## Fe0.412Ni0.588 (Fm-3m)
Experimental results
elastic constant C12: 151 GPa

## BP (F-43m, film)
Experimental results
elastic constant C12: 100 GPa

## SrCl2 (Fm-3m, 195 K)
Experimental results
elastic constant C12: 16.4 GPa